- NiI2 (R-3m, layered, bulk): insulator-to-metal transition: value (experimental) 19 GPa
- BeS (F-43m, powder): Equilibrium pressure of the reversible first-order transition of BeS from zinc blende to the NiAs structure at room temperature, ±8 GPa, the midpoint of the onsets on loading (59 GPa) and unloading (43 GPa): value (experimental) 51 GPa
- GaCuO2 (R-3m): Zero-pressure bulk modulus B0 = -V(dP/dV), from an equation-of-state fit to the measured volume against pressure with the derivative B0' fixed at 3.9: value (experimental) 202 GPa
- BiTeBr (P3m1, ambient-pressure layered phase, BiTeI type): onset of gradual structural change, finishing at 12 GPa: value (experimental) 7 GPa
- Sb (R-3m, powder): Bulk modulus K0 of the high-pressure body-centred cubic (Im-3m) phase of antimony, extrapolated to zero pressure by a Vinet fit to room-temperature compression data up to 253 GPa (fitted V0 = 27.95 A^3 per atom, K0' = 6.28): value (experimental) 36.5 GPa
- GaAgTe2 (I-42d, powder): Pressure at which chalcopyrite AgGaTe2 begins to transform, on compression, to a cation-disordered tetragonal P-4 phase (with a coexisting phase): value (experimental) 4.02 GPa
- CuSbS2 (Pnma): Hydrostatic pressure above which single-crystal CuSbS2 transforms reversibly from orthorhombic Pnma to a monoclinic P21 structure: value (experimental) 11 GPa
- WO3 (P21/c, powder): Approximate pressure of the first-order phase transition that ends the range of the compressed monoclinic form of WO3 on compression, as seen in its Raman spectrum: value (experimental) 22 GPa
- MgNi3C (Pm-3m, powder, 295 K): Resistance of the cubic cell volume to compression: zero-pressure bulk modulus B0 = -V dP/dV from a third-order Birch-Murnaghan fit (B0' = 9.8) to room-temperature X-ray volumes up to 32 GPa; positive means the cell shrinks under pressure: value (experimental) 156.9 GPa
- Ba2N (R-3m, powder, 295 K): Pressure at which layered anti-CdCl2-type Ba2N (R-3m) transforms to the layered anti-CdI2 type (P-3m1) on compression at room temperature: value (experimental) 2 GPa
- Cr2Si2Te6 (R-3, powder, layered honeycomb, R-3, 300 K): R-3 to high-pressure phase (fitted as R3): value (experimental) 7 GPa
- ZnTe (F-43m, powder): Approximate pressure at which compressed Zn0.86Be0.14Te (zincblende at ambient pressure) settles into the Cmcm phase after a transient cinnabar phase; higher than the roughly 10.5 GPa quoted for pure ZnTe: value (experimental) 14.5 GPa